NaSnP
Band gap: 0.95 eV

Na2Ga2GeS6
Band gap: 3.29 eV

Na2Ta4O11
Band gap: 4.3 eV

NaSb
Band gap: 0.82 eV

Na2ZnSnS4
Band gap: 3.1 eV

Na2SrSiS4
Band gap: 3.87 eV